The band-gap energy is 4.39 eV for CuAlBrCl3 and 1.1 eV for CuSbSe2.